Table 6. Bandgap of some solids
Material	$E_g$ (eV)
Na2MoO4	4.57
Na3Sb	1.1
NaSn0.5Fe0.5S2	1.5
Rb3Na(MoO4)2	4.84